Measurements on Nb3Ge (Pm-3n, powder) yield a unit cell of a = 5.144 Å. By experiment, one obtains for MoO3 (Pnma, monolayer, orthorhombic alpha-MoO3, layered) a unit cell of b = 3.69 Å. By experiment, one obtains for C6H9O3N (P212121, 294 K) a unit cell of a = 8.367 Å, b = 8.773 Å, c = 10.35 Å, 10.00 Å³ per atom. By experiment, one obtains for ThAl (Cmcm) a unit cell of a = 4.42 Å. By experiment, one obtains for CaAl2Si2O8 (P-1) a unit cell of 12.86 Å³ per atom. By experiment, one obtains for Tl3PdCl5 (Pbca) a unit cell of a = 7.475 Å, b = 16.24 Å, c = 16.666 Å, 28.10 Å³ per atom. By experiment, one obtains for NaGe3P3 (Pmc21, 93 K) a unit cell of a = 3.628 Å, b = 8.407 Å, c = 10.332 Å, 22.51 Å³ per atom. Measurements on Li2FeSiO4 (Pnma, orthorhombic Pmnb polymorph, Pmnb setting, 100 K) yield a unit cell of a = 6.278 Å, b = 10.629 Å, c = 5.031 Å. Measurements on Ti0.906Hf0.094NiSn (F-43m, half-Heusler cubic) yield a unit cell of a = 5.942 Å. Measurements on Tb2Be2SiO7 (P-421m, powder, 295 K) yield a unit cell of a = 7.34 Å. Measurements on Co1.2Fe2.8N (Pm-3m, 25 nm) yield a unit cell of a = 3.768 Å. Measurements on AgCO2 (P21/c, 300 K) yield a unit cell of 12.44 Å³ per atom. Measurements on C3H4O2N6 (P21/c, 295 K) yield a unit cell of 10.23 Å³ per atom. By experiment, one obtains for C6H9O3N (P212121, 200 K) a unit cell of a = 5.012 Å, b = 7.461 Å, c = 18.66 Å, 9.18 Å³ per atom. By experiment, one obtains for ZrH6C4N2Cl4 (P21/c) a unit cell of 16.46 Å³ per atom. By experiment, one obtains for La2CoIr0.25Ti0.75O6 (P21/c, 295 K) a unit cell of a = 5.561 Å, b = 5.595 Å. By experiment, one obtains for AgPH8C4S2F6 (P21/c, 296 K) a unit cell of 11.42 Å³ per atom. Measurements on TiVNbMo (Im-3m) yield a unit cell of a = 3.185 Å. Measurements on C12H12Cl4N2O2Pu (P-1, 100 K) yield a unit cell of 12.38 Å³ per atom. Measurements on C5H3ClNO2 (C2/m, 297 K) yield a unit cell of 12.38 Å³ per atom. Measurements on Ba2F2Fe2OSe2 (I4/mmm, 293 K) yield a unit cell of a = 4.195 Å, c = 19.522 Å. Measurements on La3Pd4Si4 (Immm) yield a unit cell of a = 4.225 Å, c = 24.551 Å. By experiment, one obtains for ZrNiGe (Pnma) a unit cell of a = 6.553 Å, b = 3.883 Å, c = 7.36 Å. By experiment, one obtains for In2Si2O7 (C2/m, 300 K) a unit cell of 11.89 Å³ per atom.